Cr3C2 is a metal ($E_g$ = 0 eV). The band gap of KC3 is 0 eV, as it is metallic. Nb2SnC is a metal, with no band gap. The band gap in CuSCN amounts to approximately 3.5 eV. Ti2AlC is metallic, so its band gap is 0 eV. What is the band gap of Mn3SnC? It has none, as it is a metal.